For niobium(IV) carbide (NbC), the gap is zero.

The accepted value for the gap of KTiNbO5 is about 3.6 eV.

BaNb2P2O11 (E_g = 3.55 eV) is a wide-gap material.

Ba3LaNb3O12 has a gap of 4.07 eV.

What is the gap of MnNb3S6? It has none, as it is a metal.

The valence and conduction bands of Bi0.5Na0.5TiO3 are separated by 3.3 eV.